Reported measurements

composition, source, Néel temperature [K]
"NdSi2Ru2 (I4/mmm, of the Nd moments, by heat capacity and resistivity, for Nd)", lab-measured, 23
"Ce2Ge5Rh3 (Ibam, by magnetic susceptibility, on a single crystal)", lab-measured, 4.9
"PdCrO2 (R-3m, by heat capacity, on a polycrystal)", lab-measured, 38
"EuIrAl4Si2 (P4/mmm, of the Eu moments, to an incommensurate order, by heat capacity, on a single crystal, for Eu)", lab-measured, 15